Table 8. Band gap of some solids
Material	$E_g$ (eV)
CdGa₄Sb₄Te	0.8
Ga0.997B0.003Se	1.96
Ca₅Ga₂Sb₆	0.43
Rh₂Ga₉	0
CuGa0.95In0.05S2	2.41
CaGa₂S₄	4.2